The conduction band of BiFeWO6 lies 2.35 eV above its valence band.

PbBi4Te7's band gap is about 0.2 eV.

BiMnO3 and Bi2TeO5 have band gaps of 0.9 and 3.21 eV, respectively.

The band gap of Cs3Bi1.34Sb0.66Br9 is approximately 2.49 eV.

BiCu has no band gap: it is a metal.

How wide is the band gap in LaPdBi? It's around 0.05 eV.

Bi4Cl3IO4 exhibits a band gap of 2.24 eV.

The band gap in CuBiSeCl2 amounts to 1.33 eV.

SrBiClO2 has a 3.5 eV band gap.